Laboratory data

TiAl2N3 (Fm-3m) by measurement -> nanoindentation hardness 32 GPa
Ti0.92Al1.08 (P4/mmm) by measurement -> nanoindentation hardness 3.5 GPa